Table 6. Band gap of some solids
Material	Eg (eV)
Ag3AsS3	2.0
NiAs	0
LiAsSe2	1.06
In0.91Ga0.09As	0.47
GaAs0.5Sb0.5	0.81
Cu3AsS4	1.24